Measurements on Zn0.76Cd0.24Se (F-43m, 10.5 nm, 4.2 K) yield an electron mass of 0.146 m_e.